Reported measurements

formula, source, value [muB per formula unit]
"GaFe2Ni (F-43m, polycrystal): Saturation moment of stoichiometric Fe2NiGa with antisite disorder (homogenised at 1000 °C, no ordering anneal), lower than the 4.89 muB of the same alloy ordered at 650 °C. The authors ascribe the drop to random site occupation by Fe; the amount and kind of antisites were not measured", experimental, 4.16
"BaCoF4 (Cmc21, film, 100 nm, 5 K): Remanent weak-ferromagnetic (canted) net moment at 5 K, field in plane, of a BaCoF4 film under anisotropic epitaxial strain in the (010) plane, not (001): c stretched by 1.4%, a compressed by 0.2%, out-of-plane b shortened by 0.5%. Unstrained bulk is a collinear antiferromagnet with no net moment. Approximate: the same paper's conclusion gives 0.03 muB per formula unit as the largest measured moment", experimental, 0.05